The bandgap of Ce₂Re₃Si₅ is 0 eV, as it is metallic.

Another example is Re₆Se₈Cl₂, with a bandgap of 1.58 eV.

Zr₅Re₂₄ is a metallic conductor, and has no bandgap.

The valence and conduction bands of ReSi₂ are separated by 0.13 eV.